RbCuZrSe3
Band-gap energy: 0.95 eV

Cu3ScS3
Band-gap energy: 1.86 eV